Table 3. Band gap of some solids
Material	E_g (eV)
Na2FeH4C5(N2O)3	2.45
SiHO0.14	2.47